Measured properties

composition & method & hole mobility [cm²/(V s)] \\
\hline
Bi(SbTe2)3 (R-3m, 99.79% dense, 6.9e+18 carriers per cm³, Hall, 295 K) & experiment & 348 \\
InAs (F-43m, 295 K) & experiment & 450 \\
Mg2Ge (Fm-3m, Hall, 300 K) & experiment & 110 \\
Cu2CdSnSe4 (I-42m, polycrystal, 4.1e+18 carriers per cm³, Hall, 295 K) & experiment & 14 \\
Pb0.1Sn0.9Se0.1Te0.9 (Fm-3m, 3.6e+20 carriers per cm³, Hall, 295 K) & experiment & 85 \\
Cs2TeI6 (Fm-3m, 295 K) & experiment & 9.4 \\
Sn4Te4PbSe (Fm-3m, 3e+20 carriers per cm³, Hall, 295 K) & experiment & 73 \\
Cu2ZnSnS4 (I-4, 3.2e+16 carriers per cm³, Hall, 300 K) & experiment & 25 \\